The forbidden gap of LaNi12B6 is 0 eV, as it is metallic. ErNi2B2C is a metallic conductor, and has no forbidden gap.